Table 7. Bandgap of some solids
Material	Eg (eV)
Cd0.277Hg0.723Te	0.2
Tl2SnHgSe4	1.26
AgHgAsS3	1.9
Hg3Te2I2	1.93